Reported measurements

[experimental] FeH4Cl2O2 (C2/m): unit cell = 12.1 Å³ per atom